{"formula": "Ce2Pt2Pb (P4/mbm, powder)", "source": "lab-measured", "unit cell": "a = 7.946 Å, c = 3.815 Å"}